Band gap
- Pb0.91Ge0.09Se: 0.28 eV
- Pb2GeSe4: 1.42 eV
- Na8Pb2(Ge2S6)2: 2.43 eV
- PbMo6Se8: 0 eV